Hg3NbF6 is a metallic conductor, and has no band gap.

How wide is the band gap in Tl2HgGeSe4? It's 1.28 eV.

For Hg0.316Cd0.684Se, the band gap is approximately 1.03 eV.

With a band gap of 2.1 eV, C4H19Cs19Hg7N4Se19 is a semiconductor.

BaHgSe2 is a semiconductor whose band gap is about 1.56 eV.

Hg4K is a metal, with no band gap.

HgI2 (tetragonal) (E_g = 2.13 eV) is a semiconductor.

E_g(Cd0.2595Hg0.7405Te) = 0.16 eV.

Hg3Se2Br2 is a semiconductor. Its band gap is 2.22 eV.

Tl2Hg3Se4 possesses a band gap of 1.57 eV.